LaAl3Pd2 is a metal, with no band gap. AlTh2 has no band gap: it is a metal.